Some typical values of the band gap are 0 eV for BiPd2, 3.71 eV for BaBiClO2, 4.9 eV for BaZr0.999Bi0.001O3, 0.4 eV for TlBiS2, 2.59 eV for Bi4MoWO12, 1.5 eV for Bi2FeCrO6, 0 eV for Bi3Sr, 1.5 eV for BiSeBr, 0 eV for UBi2 and 0 eV for Bi2Ir2O7.